Forbidden gap
- RuSbTe: 0.5 eV
- Ba₂DySbO₆: 4.52 eV
- Sr(ZnSb)₂: 0.27 eV
- Ca(ZnSb)₂: 0.26 eV